Reported measurements

[experimental] C16H11Cl4CsO6 (P-1, 200 K): unit cell = 13.37 Å³ per atom
[experimental] Nd2B6H6O15 (C2/c, 293 K): unit cell = 9.48 Å³ per atom
[experimental] NaLuS2 (R-3m): unit cell = c = 19.85 Å
[experimental] Cd2SiO4 (Fddd): unit cell = a = 6.011 Å
[experimental] Ni3Sn2S2 (R-3m, powder): unit cell = a = 5.471 Å, c = 13.209 Å
[experimental] Cr3RhN (Pm-3m, powder): unit cell = a = 3.86 Å
[experimental] C6H11Cl5OZr (P-1, 123 K): unit cell = 13.73 Å³ per atom
[experimental] C6H10BO2N3F4 (P21, 293 K): unit cell = 8.96 Å³ per atom
[experimental] Ba2MgReO6 (Fm-3m, powder, 295 K): unit cell = a = 8.085 Å
[experimental] LiIn (Fd-3m): unit cell = a = 6.786 Å, 19.53 Å³ per atom
[experimental] P2H24C6N12O11 (Pc, 100 K): unit cell = 9.12 Å³ per atom
[experimental] K5As4 (C2/m, 293 K): unit cell = a = 11.592 Å, b = 5.211 Å, c = 10.383 Å
[experimental] AsH15C3N2O5 (P21/c, 120 K): unit cell = 8.41 Å³ per atom
[experimental] TiH12N2O4F6 (P21/c): unit cell = 8.71 Å³ per atom
[experimental] H5C5IBrN (P21/c, 295 K): unit cell = 14.74 Å³ per atom
[experimental] CsCeS2 (R-3m): unit cell = a = 4.262 Å, c = 24.025 Å
[experimental] C6H9O3N (P212121, 294 K): unit cell = a = 8.367 Å, b = 8.773 Å, c = 10.35 Å, 10.00 Å³ per atom
[experimental] Lu2C3N6 (R32, 293 K): unit cell = a = 6.273 Å, c = 14.681 Å, 15.16 Å³ per atom
[experimental] Mg2Sn0.99Ge0.01O4 (Fd-3m): unit cell = a = 8.638 Å
[experimental] NaFe(WO4)2 (P2/c): unit cell = a = 9.88 Å, b = 5.72 Å, c = 4.94 Å
[experimental] Y2NCl3 (C2/m): unit cell = 21.86 Å³ per atom
[experimental] CaSi2B2O8 (Pnma, 298 K): unit cell = a = 8.037 Å, b = 7.722 Å, c = 8.757 Å, 10.45 Å³ per atom
[experimental] LiNH2 (I-4, powder, 295 K): unit cell = a = 5.038 Å, c = 10.265 Å
[experimental] Be0.09Zn0.91O (P63mc, film): unit cell = c = 5.151 Å
[experimental] FeH10N2OF5 (Pbcn): unit cell = a = 10.491 Å, b = 8.09 Å, c = 7.997 Å, 8.93 Å³ per atom
[experimental] HfPbO3 (Pbam): unit cell = a = 5.84 Å, b = 11.706 Å, c = 8.175 Å, 13.97 Å³ per atom
[experimental] Li5TlO4 (P42/nmc): unit cell = a = 13.23 Å, c = 4.728 Å, 10.34 Å³ per atom
[experimental] EuAg4Sb2 (R-3m, 295 K): unit cell = a = 4.724 Å, c = 24.689 Å, 22.72 Å³ per atom
[experimental] KMgF3 (Pm-3m): unit cell = a = 3.978 Å
[experimental] USiO4 (I41/amd): unit cell = a = 6.995 Å, c = 6.263 Å, 12.77 Å³ per atom
[experimental] C10H4Fe2O7S (P-1, 298 K): unit cell = 14.11 Å³ per atom
[experimental] Gd2O3 (C2/m, powder, monoclinic): unit cell = a = 14.07 Å, b = 3.57 Å, c = 8.75 Å